Values from experiment

formula, source, hole mass [m_e]
SrSi2 (P4132), measured, 0.17
"YbB6 (Pm-3m, transverse, 30 K)", measured, 0.12
"ZnP2 (P21/c, along a)", measured, 4.3
"WSe2 (P63/mmc, monolayer, 1H monolayer)", measured, 0.42
InCuTe2 (I-42d), measured, 0.78
"PbS (Fm-3m, longitudinal, 4 K)", measured, 0.1